The bandgap in Os2Si3 amounts to about 2.3 eV. OsAsS has a bandgap of around 1.3 eV. NpOs2 is a metallic conductor, and has no bandgap. CeOs4P12 is a narrow-gap material. Its bandgap is about 0.3 eV. Os has no bandgap: it is a metal. OsSbS possesses a bandgap of 1.2 eV.